CuY3GeS7
Bandgap: 2.12 eV

Cu0.88Ga0.815Ge0.17S2
Bandgap: 2.15 eV

La4Ge3S6O6
Bandgap: 3.67 eV

KSmGeSe4
Bandgap: 2.2 eV